Reported measurements

compound & method & value [1e-8 Ohm m] \\
\hline
Na (Im-3m, 333 K): Electrical resistivity of bcc sodium at 333 K under a hydrostatic pressure of 0.980 GPa, down from 5.689e-8 Ohm m at zero pressure & experiment & 3.31 \\
Rb (Im-3m, 303 K): Electrical resistivity of solid bcc Rb at 303 K under a hydrostatic pressure of 0.490 GPa, down from 13.28e-8 Ohm m at zero pressure & experiment & 6.36 \\
Li (Im-3m, polycrystal, 303 K): Resistivity of bcc Li at 303 K under 1.96 GPa of hydrostatic pressure, up from 9.81e-8 Ohm m at 0.245 GPa & experiment & 10.72 \\